Values from experiment

compound	unit cell (lab-measured)
Sr2CuBr2O2 (I4/mmm)	a = 3.991 Å, c = 17.136 Å, 19.50 Å³ per atom
ZrSiO4 (I41/amd)	a = 6.636 Å, c = 5.989 Å, 10.99 Å³ per atom
Ca4GdB3O10 (Cm, powder, 295 K)	a = 8.105 Å, b = 16.032 Å, c = 3.56 Å
YPO4 (I41/amd)	a = 6.895 Å, c = 6.028 Å, 11.94 Å³ per atom
ZrGa2 (Cmmm)	a = 3.994 Å, b = 12.894 Å, c = 4.123 Å, 17.69 Å³ per atom
CoNi (Fm-3m)	a = 3.53 Å
B6O (R-3m)	a = 5.374 Å, c = 12.331 Å, 7.34 Å³ per atom
Cd(GaS2)2 (I-4)	a = 5.555 Å, c = 10.19 Å